Mn2CoGa is a metal ($E_g$ = 0 eV).

CoC2(SN)2 has a bandgap of 3.2 eV.

Cobalt monoaluminide (CoAl) is metallic, so its bandgap is 0 eV.

For CoBi3, the bandgap is zero.

$E_g$(cobalt(II) chloride (CoCl2)) = 3.35 eV.

PtCoO2 is a metallic conductor, and has no bandgap.